Laboratory data

In the laboratory, Pt0.987Ge0.013 (Fm-3m, load 9.81 N) shows a Vickers hardness of 1.2 GPa.
According to lab measurements, Hf4TaC5 (Fm-3m, 98.3% dense, load 9.8 N) has a Vickers hardness of 18 GPa.
In the laboratory, SrRuO3 (Pnma, polycrystal) shows a Vickers hardness of 13 GPa.
According to lab measurements, PbF2 (Fm-3m, (111) face) has a Vickers hardness of 1.3 GPa.